The bandgap of gallium is 0 eV, as it is metallic.

Co2MnGa has no bandgap: it is a metal.

In1.2Ga0.8HgSe4 exhibits a bandgap of 1.79 eV.

Sr2GeGa2S6O ($E_g$ = 3.15 eV) is a wide-gap material.

Cadmium selenogallate (CdGa2Se4) ($E_g$ = 2.43 eV) is a semiconductor.

ScGa3 is a metal, with no bandgap.